cobalt
Band gap: 0 eV

Co(SiP)3
Band gap: 1.46 eV

TbCo9Si4
Band gap: 0 eV

ZrCo2Zn20
Band gap: 0 eV

cobalt dichloride
Band gap: 3.35 eV

CoTeO4
Band gap: 2.42 eV